Lanthanum fluoride (LaF₃) is characterized by an energy gap of approximately 9.7 eV.

Lanthanum monosulphide is metallic, so its energy gap is 0 eV.